- HfCoP (Pnma): unit cell (experimental) a = 6.29 Å, b = 3.67 Å, c = 7.17 Å
- La2Ni7 (P63/mmc): unit cell (experimental) a = 5.06 Å, c = 24.71 Å, 15.2 Å³ per atom
- Ce0.9694Pr0.0306O2 (Fm-3m, nanostructure): unit cell (experimental) a = 5.43 Å
- CuGaTe2 (I-42d): unit cell (experimental) a = 5.99 Å, c = 11.9 Å
- BaH2CSO3F (P21/c, 150 K): unit cell (experimental) 13.0 Å³ per atom
- CdSe2 (Pa-3): unit cell (experimental) a = 6.62 Å
- YCrB4 (Pbam, powder): unit cell (experimental) a = 5.94 Å, b = 11.47 Å, c = 3.46 Å
- Na2MnP5O15 (P21/m): unit cell (experimental) 13.0 Å³ per atom